Li₂SrTa₂O₇ is a wide-gap material with a band gap of 3.9 eV. Sr₂ScO₃CuS has a 3.17 eV band gap.